| Compound | Band-gap energy (eV) |
|---|---|
| copper indium sulfide | 1.53 |
| Cu2GeS2.4Se0.6 | 1.57 |